Laboratory data

CaSiO3 (C2/c, 298 K) by measurement -> formation enthalpy -1628 kJ/mol
HfMn2 (P63/mmc, give or take 0.021, by direct synthesis calorimetry) by measurement -> formation enthalpy -61 kJ/mol
MgCr2O4 (Fd-3m, 298 K) by measurement -> formation enthalpy -1778 kJ/mol
NiFe2O4 (Fd-3m, 298.15 K) by measurement -> formation enthalpy -1071 kJ/mol
ScAu2 (I4/mmm) by measurement -> formation enthalpy -250.2 kJ/mol
LaZn11 (I41/amd, give or take 0.024, at 298 K, by solution calorimetry in tin) by measurement -> formation enthalpy -257 kJ/mol
CH4N2S (Pnma) by measurement -> formation enthalpy -89.07 kJ/mol
KBr (Fm-3m, 298 K) by measurement -> formation enthalpy -392.1 kJ/mol
BiTeCl (P63mc, 298 K) by measurement -> formation enthalpy -165.2 kJ/mol
LuNi (Pnma, powder) by measurement -> formation enthalpy -94.59 kJ/mol
PbMoO4 (I41/a) by measurement -> formation enthalpy -1060 kJ/mol
K2CrO4 (Pnma, 298 K) by measurement -> formation enthalpy -1390 kJ/mol